| Compound | Band gap (eV) |
|---|---|
| Gd₂S₃ | 2.55 |
| Mn₂As₄H₃₂S₁₆N₈ | 2.31 |
| La₄Ge₃S₆O₆ | 3.67 |
| KFeS₂ | 0.35 |